Table 4. Bandgap of some solids
Material	Eg (eV)
CsNdNb2O7	3.64
LaFe0.5Mo0.5O3	2.03
MgTiO3	3.7
Ba2WO5	3.9